Table 5. Bandgap of some solids
Material	Eg (eV)
Sr₃Sc₂Cu₂S₂O₅	3.14
YMo₆Se₈	0
Sb2Se1.5Te1.5	0.09
Ga₂SeTe₂	1.27
AuSe	0.6
BaPd(SeO₃)₂	2.15
UAsSe	0
LaSeF (P4/nmm)	2.2
SnS1.6Se0.4	1.9
ZrSe₃	1.1